Values from experiment

- Cr2F5 (C2/c, the larger of two sites', assigned to Cr²⁺, at 2 K, by neutron diffraction, on a powder, for Cr): ordered moment (experimental) 3.59 μB
- FeAu3 (Fm-3m, for Fe): ordered moment (experimental) 3 μB
- EuO (Fm-3m, film, 170 nm, (001) face, for Eu): ordered moment (experimental) 6.6 μB
- Pr2(Zn2Ge)3 (P-62m, powder, for Pr, 1.5 K): ordered moment (experimental) 2.97 μB
- Ca3LiOsO6 (R-3c, powder, for Os): ordered moment (experimental) 2.2 μB
- CrFeAs (P-62m, for Cr, 2.5 K): ordered moment (experimental) 0.89 μB
- YbAs (Fm-3m, rock salt, for Yb): ordered moment (experimental) 0.85 μB
- Sr3CoIrO6 (R-3c, powder, for Ir, 4 K): ordered moment (experimental) 0.6 μB